{"formula": "HfFe2 (Fd-3m): Spontaneous volume magnetostriction of HfFe2, (V_ferromagnetic - V_paramagnetic)/V_paramagnetic; positive means that ferromagnetic order expands the crystal", "source": "measured", "value [parts per thousand]": 8}